Consider cesium antimonide, which has a band gap of approximately 1.6 eV. $E_g$(cesium lithium yttrium chloride (Cs₂LiYCl₆)) = 7.5 eV. The valence and conduction bands of Cs₂InAgBr₆ are separated by 2.36 eV. For CsZnHoTe₃, the band gap is around 2.12 eV.